BaMn₂Sb₂ is a narrow-gap material with a gap of 0.41 eV.

For MnO₂ (β), the gap is about 0.26 eV.

CaMnBi₂ has no gap: it is a metal.

The gap of Mn₂V₂O₇ is around 1.75 eV.

How wide is the gap in Mn(SbO₂)₂? It's approximately 2.65 eV.

UMn₂ is a metallic conductor, and has no gap.